| Compound | $E_g$ (eV) |
|---|---|
| ZnSe0.5Te0.5 | 2.3 |
| ZnSc2S2.8Se1.2 | 1.83 |